IrSi3As3
Gap: 1.2 eV

NaSn2As2
Gap: 0 eV